| Material | Band gap (eV) |
|---|---|
| SrPt2Bi2 | 0 |
| BaBiClO2 | 3.71 |